Researchers measured Cu2Ga2.4ZnS5.6 (I-42d, diffuse reflectance absorption edge) and found that its band gap is 2.3 eV.
Researchers measured Pu2TeO2 (I4/mmm, resistivity against temperature) and found that its band gap is 0.65 eV.
Researchers measured SnPbO3 (Fd-3m, powder, UV-vis diffuse reflectance) and found that its band gap is 2.8 eV.
Researchers measured Ag2SrGeS4 (I-42m, powder, tetragonal Ag2BaGeS4 type, diffuse reflectance) and found that its band gap is 1.73 eV.